Table 7. Band-gap energy of some solids
Material	E_g (eV)
Cu2Lu	0
Ba2Cd2Cu2S5	2.21
copper nickel tin selenide	1.1
Cu6Ge6O18	3.47
cuprous aluminum tetrachloride	4.39
Cu6PS5Br	2.2